Ag3CuS2 has a 1.05 eV band gap. The band gap of CdEr2S4 (1.8 eV) is narrower than that of Cu3PS3Se (2.06 eV). Na6Pb3(PS4)4 is known to have a band gap of about 2.7 eV. The band gap in SnS0.83Se1.17 amounts to approximately 1.53 eV. How wide is the band gap in aluminium sulphide (Al2S3)? It's 4.1 eV. SrCuSF has a band gap of 3.1 eV. Co3Sn2S2 has a band gap of 0 eV. It is a metal. What is the band gap of Cu2BaSnS4? It is 1.95 eV. For Nd4(GeS4)3, E_g = 2.62 eV.